Take the band gap of BaZn(SeO3)2 to be about 3.8 eV. CsBa2SnS4Cl is a semiconductor. Its band gap is 2.6 eV. Ba3In2O6 has a wider band gap (2.8 eV) than Ba2As1.25Bi0.75Se5 (1.37 eV). The band gap of BaHgGeSe4 is 2.49 eV. The band gap in Ba2Mn2Sb2O amounts to approximately 0.59 eV. BaZrO3 is characterized by a band gap of 5.3 eV. What is the band gap of BaMo6Se8? It has none, as it is a metal. $E_g$(BaSi2) = 1.3 eV. For BaHgSnS4, the band gap is about 2.77 eV.